Forbidden gap
- EuCu2SiS4: 2.36 eV
- HgEuSnS4: 2.14 eV
- KEuSiS4: 1.72 eV
- europia: 4.3 eV
- EuCu5: 0 eV
- Ba1.9Eu0.1MgSi2O7: 6.89 eV
- Eu2Ga3Ir: 0 eV
- CsEuAsS3: 2.0 eV
- Eu2ZnGe2S6O: 2.35 eV
- europium orthoniobate: 4.73 eV